{"formula": "YbAl2Si2 (P-3m1, 295 K)", "source": "measured", "unit cell": "a = 4.144 Å, c = 6.915 Å"}
{"formula": "K3Nb3Si2O13 (P-62c, 293 K)", "source": "measured", "unit cell": "a = 9.012 Å, c = 8.027 Å, 13.44 Å³ per atom"}
{"formula": "SmRu2 (Fd-3m)", "source": "measured", "unit cell": "a = 7.564 Å, 18.03 Å³ per atom"}
{"formula": "K0.98Li0.02TaO3 (Pm-3m, doped, cubic perovskite, 300 K)", "source": "measured", "unit cell": "a = 3.992 Å"}
{"formula": "AgH9C6IN2 (P21/c, 296 K)", "source": "measured", "unit cell": "11.39 Å³ per atom"}
{"formula": "Gd5Rh2In4 (Pbam, polycrystal, 295 K)", "source": "measured", "unit cell": "c = 3.663 Å"}
{"formula": "Ta0.5Zr0.5Co2 (Fd-3m)", "source": "measured", "unit cell": "a = 6.87 Å"}
{"formula": "Ag5SbS4 (Cmc21)", "source": "measured", "unit cell": "a = 7.84 Å, b = 12.47 Å, c = 8.54 Å, 20.87 Å³ per atom"}
{"formula": "Na2FeNiO4 (R-3m)", "source": "measured", "unit cell": "a = 2.989 Å, c = 15.924 Å"}
{"formula": "H11C5NO (Fdd2, 100 K)", "source": "measured", "unit cell": "a = 18.641 Å, b = 21.346 Å, c = 5.935 Å, 8.20 Å³ per atom"}
{"formula": "CuAg3S2 (I41/amd)", "source": "measured", "unit cell": "a = 8.671 Å, c = 11.757 Å, 18.41 Å³ per atom"}
{"formula": "Rb2CrH12S2O14 (P21/c, 100 K)", "source": "measured", "unit cell": "11.11 Å³ per atom"}
{"formula": "ThMo2Si2C (P4/mmm, tetragonal CeCr2Si2C-type, 300 K)", "source": "measured", "unit cell": "a = 4.23 Å, c = 5.357 Å"}
{"formula": "NaMnP2O7 (P-1)", "source": "measured", "unit cell": "12.18 Å³ per atom"}
{"formula": "Li2SnO3 (C2/c, powder)", "source": "measured", "unit cell": "a = 5.289 Å, b = 9.187 Å, c = 10.026 Å"}
{"formula": "LaFeAsO (P4/nmm, powder, tetragonal ZrCuSiAs-type, 300 K)", "source": "measured", "unit cell": "a = 4.032 Å"}